Table 8. Bandgap of some solids
Material	E_g (eV)
SiP2	2.0
Mg2Si	0.78
Ir4Lu5Si10	0
Cu2SrSiS4	3.04
Al2(FeSi)3	0.18
LiGaSiS4	4.11
Cu2BaSiSe4	2.62
MgSiO3	8.8
URu2Si2	0
Pr5Si3	0